Table 2. Gap of some solids
Material	E_g (eV)
Rb₂Sn₂S₈	2.16
CrSbS₃	0.9
MnGa₂S₄	3.47
Ag₅P(S₂Cl)₂	2.71
Sm₂Mn₃Sb₄S₁₂	1.5
RuS1.96	1.38